Reported measurements

Experiment gives CrF2 (P21/c, 298.15 K) a formation enthalpy of -781 kJ/mol.
Experiments find that SnS (Pnma, 298 K) has a formation enthalpy of -110 kJ/mol.
Experiment gives YbPb (P4/mmm, 300 K) a formation enthalpy of -130 kJ/mol.
Experiments find that HBO2 (P21/c, monoclinic, form II, 298.15 K) has a formation enthalpy of -797 kJ/mol.
Experiments find that MgBr2 (P-3m1, powder, 298 K) has a formation enthalpy of -524 kJ/mol.
Experiment gives H2C2O4 (P21/c, powder, 298.15 K) a formation enthalpy of -828 kJ/mol.
Experiments find that ZrN0.56 (Fm-3m) has a formation enthalpy of -235 kJ/mol.